The conduction band of BaHf0.057Zr0.943S3 lies 1.87 eV above its valence band. Ni5Zr is a metal, with no band gap. ZrO2 has a band gap of 5.8 eV. CsCuZrS3 exhibits a band gap of 1.42 eV. For LaZrO2N, $E_g$ = 2.8 eV. HfZr2 has no band gap: it is a metal.